Gap
- Ba0.4Sr0.6Nb2O6: 3.35 eV
- Sr2YTaO6: 4.7 eV
- SrPtGe3: 0 eV
- SrC6: 0 eV